Table 4. Forbidden gap of some solids
Material	Eg (eV)
Cd₄GeS₆	2.52
Ce₂S₃	2.0
NiGa₂S₄	1.5
Rb₂TiCu₂S₄	2.19
Tl₂SiS₃	2.6
GeS0.46Se0.54	1.36